CeHRuSi (P4/nmm, of the Ce moments, by magnetisation and specific heat, at low temperature, for Ce) by measurement -> magnetic order antiferromagnetic